| Crystal | Bandgap (eV) |
|---|---|
| BiTaO4 | 2.7 |
| V6O13 | 0.12 |
| PbTa4O11 | 3.8 |
| Sr0.95Ti0.995Cu0.005O3 | 3.3 |
| Zn(IO3)2 | 3.9 |
| Mg(SbO3)2 | 4.05 |
| BaAlBO3F2 | 7.52 |
| LiLaMgWO6 | 3.7 |
| YbAlO3 | 5.0 |
| YbFeO3 | 2.1 |